Experimental results

compound & method & transition pressure [GPa] \\
\hline
CrPbO4 (P21/c, by optical absorption, on a natural single crystal, to another phase of monazite type) & experiment & 3.5 \\
CuMnO2 (C2/m, roughly, by x-ray diffraction, on a powder) & experiment & 10 \\
NaCl (Fm-3m, to the CsCl type) & experiment & 30 \\
CoH2SO5 (C2/c, to a triclinic structure) & experiment & 2.4 \\
LaAlO3 (R-3c, to the cubic perovskite, by x-ray diffraction, on a single crystal) & experiment & 14.8 \\
TaInO4 (P2/c, at room temperature, by x-ray diffraction, on a powder, to another monoclinic phase of space group P2/c) & experiment & 13.1 \\
CeO2 (Fm-3m, to an orthorhombic structure, by x-ray diffraction under pressure, on a single crystal) & experiment & 30 \\
InAs (F-43m, to the rock-salt type) & experiment & 7 \\
SrCo2As2 (I4/mmm, roughly, the onset of a change to a collapsed tetragonal phase, at room temperature, by x-ray diffraction, on a powder) & experiment & 6.8 \\
Bi (R-3m, roughly, to monoclinic Bi-II, at room temperature) & experiment & 2.5 \\
SrWO4 (I41/a, to the fergusonite structure, at room temperature, by x-ray diffraction, on a powder) & experiment & 9.9 \\
Cd3As2 (I41/acd, roughly, to a monoclinic phase, P2₁/c, at room temperature, by x-ray diffraction, on a powder) & experiment & 3.5 \\